The band gap of SrZn2P2 is about 1.7 eV.

With a band gap of 2.43 eV, Zn5CdSe6 is a semiconductor.

With a band gap of approximately 2.6 eV, MnZn(GeN2)2 is a semiconductor.

Consider Zn0.92Cd0.08Se, which has a band gap of about 2.61 eV.

The conduction band of Zn2Mo3O8 lies 1.9 eV above its valence band.

Take the band gap of Zn4B6O13 to be 5.8 eV.

The band gap of Cu2ZnSnSe4 is 1.0 eV.

Another example is Sr(ZnN)2, with a band gap of around 1.6 eV.

For ZnLu2S4, Eg = 3.7 eV.

Eg(EuZn2Sb2) = 0.45 eV.